Zr5Sn3 is a metal ($E_g$ = 0 eV). Consider Sn2SbS1.5Se0.5I3, which has a bandgap of around 1.55 eV. IrSn2 is a metallic conductor, and has no bandgap. The valence and conduction bands of KBa2SnS4Cl are separated by around 2.3 eV. What is the bandgap of copper cadmium tin selenide? It is 0.94 eV. Bismuth pyrostannate (Bi2Sn2O7) has a 2.75 eV bandgap. $E_g$(LiLa3SnS7) = 2.4 eV. The bandgap of AuSn2 is 0 eV, as it is metallic. The valence and conduction bands of PbSnS2 are separated by approximately 1.05 eV. Sn (white) is metallic, so its bandgap is 0 eV.